Reported measurements

InP (F-43m) was studied experimentally, and its nanoindentation hardness equals 5.1 GPa.
LaFeSi (P4/nmm, polycrystal) was studied experimentally, and its nanoindentation hardness equals 12 GPa.